The accepted value for the band gap of Ga0.995B0.005Se is 1.96 eV. What is the band gap of scandium diboride (ScB2)? It has none, as it is a metal. For Li2Pd3B, the band gap is zero. Lithium triborate (LiB3O5) possesses a band gap of 7.78 eV. Iron hemiboride is a metal, with no band gap. What is the band gap of magnesium diboride? It has none, as it is a metal. The band gap of BaBiBS4 is around 2.34 eV. Nb3B4 is a metal (E_g = 0 eV). What is the band gap of Cd12Ge17B8O58? It is approximately 4.27 eV. The accepted value for the band gap of BaAl2B2O7 is about 6.19 eV.